The bandgap of AgBiSeO is around 0.95 eV.

Al0.66In1.34Se3 (Eg = 2.2 eV) is a semiconductor.

Take the bandgap of GeS0.46Se0.54 to be 1.36 eV.

How wide is the bandgap in Ag2BaSnSe4? It's about 1.42 eV.

Ga2.5As1.5Se1.5 is known to have a bandgap of about 1.6 eV.

How wide is the bandgap in HfSe2? It's about 1.13 eV.